{"formula": "CsP(HO2)2 (P21/m)", "source": "measured", "elastic constant C22 [GPa]": 26.67}